Experimental results

formula	Vickers hardness (experimental) [GPa]
UO2 (Fm-3m, polycrystal, 96.55% dense, load 9.807 N, 295 K)	6.51
Ho3NbO7 (Fm-3m, 97.8% dense)	9.2
TiSi2 (Fddd)	8.5
YB6 (Pm-3m)	25.3
Pt0.95Mo0.05 (Fm-3m, load 9.81 N)	1.32
TlSbS2 (P-1, load 0.245 N)	0.346
Hf (P63/mmc)	1.73
NH6PO4 (I-42d)	0.726
Pt0.936Ni0.064 (Fm-3m, load 9.81 N)	1.07
Pt0.804V0.196 (Fm-3m, load 9.81 N)	2.15
Gd2Zr2O7 (Fm-3m, 98.25% dense, load 9.81 N)	11.13
Ag3SbS3 (R3c, load 0.196 N)	0.863
BiAsO4 (P21/c, polycrystal, load 0.245 N)	5.03
TiO2 (I41/amd, load 0.98 N)	5.65
Nb2AlC (P63/mmc, polycrystal)	6.1
CoSbS (Pmn21)	7.8